composition	value (measured) [K]
AlNi (Pm-3m): Néel temperature (antiferromagnetic order, coexisting with a ferromagnetic component) of B2 NiAl with 20% of the Al replaced by Mn, NiAl0.8Mn0.2	80
MnSi (P213): Helimagnetic ordering temperature under a hydrostatic pressure of 8.7 kbar (29.07 K at ambient pressure)	16.27
Mn3GaN (Pm-3m, powder): Neel temperature (triangular antiferromagnetic order) of the Zn-free end member Mn3GaN0.92 (x = 0); the all-Zn end member in the same study orders lower, at 170 K	288
Zr2Rh (I4/mcm): Superconducting transition temperature at the Ni end (x = 1, all Rh replaced) of the CuAl2-type series Zr2Rh(1-x)Ni(x); replacing Rh by Ni lowers it from 11.3 K at x = 0 to this value	1.7
BaTiO3 (R3m, powder): Temperature of the rhombohedral-to-orthorhombic ferroelectric transition of BaTiO3 with no Hf (x = 0), the reference of a Hf-for-Ti series	205
Ba(NiAs)2 (I4/mmm): Temperature of the first-order, hysteretic transition to the triclinic phase with commensurate charge-density-wave order, with P replacing 4.8% of the As in BaNi2As2; lowered from about 135 K in the undoped crystal	80
GeRh (Pnma, polycrystal): Temperature at which metastable B20 (P2_13) RhGe reverts exothermically, on heating at ambient pressure, to MnP-type (Pnma) RhGe together with some Rh17Ge22 and Rh5Ge3. Heat is released, so B20 lies higher in enthalpy; this is not an equilibrium transition temperature	710
MnNi3 (Pm-3m): Ferromagnetic Curie temperature of MnNi3 with 60% of the Mn replaced by Al	407
CoBr2 (P-3m1): Néel temperature of bulk CoBr2 (approximate), below which it is a commensurate antiferromagnet with ferromagnetic Co planes alternating in sign along c	19
BaTiO3 (Amm2): Temperature of the ferroelectric orthorhombic (Amm2) to ferroelectric tetragonal transition, on heating, of BaTiO3 with 5% of the Ba replaced by Pb; down from 291 K for Pb-free BaTiO3 in the same study	252
Fe2B (I4/mcm): Ferromagnetic Curie temperature of Fe2B with 35% of the Fe replaced by Co, (Fe0.65Co0.35)2B, down from 966 K at 20% Co	930
Mn(BiTe2)2 (R-3m, film, 5 layers): Néel temperature of a five-septuple-layer MnBi2Te4 flake, uncompensated A-type antiferromagnetic order (24.5 K for a 25-layer flake)	23.4
HfB2 (P6/mmm, powder): Superconducting transition temperature of HfB2 with 3% of the Hf replaced by V (Hf0.97V0.03B2); undoped HfB2 does not superconduct above 1 K	7.31
NbB2 (P6/mmm, polycrystal): Superconducting transition temperature (approximate) of NbB2 with 25% of the Nb replaced by Mg (Nb0.75Mg0.25B2); the temperature itself, not a shift from undoped NbB2	4.6
LaCrO3 (Pm-3m, powder): Néel temperature of G-type antiferromagnetic order (spins along the hexagonal c axis) in the rhombohedral R-3c phase of LaCrO3, stabilised by a pressure of 5.5 GPa	329
GaFeCo2 (Fm-3m): L21-to-B2 chemical order-disorder transition temperature of Co2(Fe,Cr)Ga, almost constant (within ±13 K) as Cr replaces Fe over the whole range from Co2FeGa to Co2CrGa	1082
CrSiTe3 (R-3): Ferromagnetic Curie temperature of CrSiTe3 with 0.20 Ge per formula on the Si site (Cr0.98Ge0.20Si0.70Te3), from the zero-field specific-heat peak; up from 32.68 K undoped	36.68
Sr2LiCoN2 (P42/mnm): Curie temperature, below which the Co moments order ferromagnetically (parallel), from the minimum in dχ/dT of the susceptibility measured in 0.1 T	44
SrAl4 (I4/mmm): Charge-density-wave ordering temperature (incommensurate lattice modulation along c) of SrAl4 with no Ba, the reference point of the Sr1-xBaxAl4 series; replacing Sr by Ba lowers it	236
Ba3Cr2O8 (R-3m, powder): Antiferromagnetic exchange constant within the Cr5+ dimers (J/kB, positive = antiferromagnetic) with about a quarter of the Ba replaced by Sr (Ba3-xSrxCr2O8, x about 0.75): it falls to 18 K from 25 K in pure Ba3Cr2O8	18
MnTe (P63/mmc, 11 K): Exchange integral J1/kB between nearest Mn neighbours (adjacent Mn planes, along c) in antiferromagnetic MnTe, from a Heisenberg fit to measured spin waves; negative favours antiparallel spins	-21.5
MnSi (P213): Helimagnetic ordering temperature under a hydrostatic pressure of 0.88 GPa (about 30 K at ambient pressure)	16.77
CrTe2 (P-3m1): Curie temperature of bulk 1T-CrTe2, below which the Cr spins order ferromagnetically with the moments parallel to the basal plane	310
Ba2MnZn2(AsO)2 (I4/mmm, polycrystal): Curie-Weiss temperature theta of the Mn spins, from a fit of chi = C/(T - theta) above 140 K (negative means net antiferromagnetic exchange; not an ordering temperature)	-41